E_g(ScNb(PbO3)2) = 3.2 eV.

The valence and conduction bands of Nb0.78Ta0.22CuO3 are separated by 1.97 eV.

The band gap of Sr2ZnMoO6 is around 2.7 eV.

SrNb2V2O11's band gap is 2.01 eV.